The gap is 4.43 eV for BaGeOS₂, 1.36 eV for GeS0.46Se0.54, 2.4 eV for Li₂BaGeSe₄, 3.39 eV for SrMnGe₂O₆, 0 eV for Ba₃Ir₄Ge₁₆ and 2.57 eV for CuLa₃GeS₇.